Table 7. Bandgap of some solids
Material	$E_g$ (eV)
RbCu2VS4	1.45
Cu2PbSiS4	1.69
Ba3In2O5Cu2S1.5Se0.5	1.65
Mg2Cu	0